| Compound | E_g (eV) |
|---|---|
| Mo₃Ru | 0 |
| BaRu₂As₂ | 0 |
| Rb₂Hg₃Sn₂S₈ | 2.4 |
| AgInS₂ (chalcopyrite) | 1.9 |
| SrLaCuS₃ | 1.86 |
| dichromium trisulfide | 0.9 |